| formula | value [mJ/m2], measured |
|---|---|
| Co (P63/mmc, film): Higher-order (sin^4) surface magnetic anisotropy constant of bare Co films on Ir(111), the coefficient of 1/thickness in that anisotropy term; sum of the free surface and the Co/Ir interface, negative opposes the bulk term | -0.03 |
| Co (P63/mmc, film, 295 K): First-order surface magnetic anisotropy constant K1s of as-grown uncovered Co films on Au(111), in K1(d) = K1b + K1s/d for thickness d; sum of the free surface and the Co/Au interface, positive favours perpendicular magnetisation | 0.66 |
| Cu (Fm-3m): Intrinsic stacking-fault energy of pure fcc Cu (0 at.% Al), the reference point of a series in which it falls as Al replaces Cu; absolute value, positive means the fault costs energy | 45 |